C10H4N4S4
Band gap: 2.61 eV

C30H38N2O2S2
Band gap: 2.52 eV

water
Band gap: 7.4 eV

alane
Band gap: 3.72 eV

Ni(HO)2
Band gap: 3.5 eV

Ba1.764H2.529I
Band gap: 3.1 eV

Cu6Si6O24H12
Band gap: 3.8 eV

Ba1.812H2.618Br
Band gap: 3.1 eV

Ba2Hf0.96Zr1.04S6
Band gap: 1.92 eV

hafnium triselenide (HfSe3)
Band gap: 1.02 eV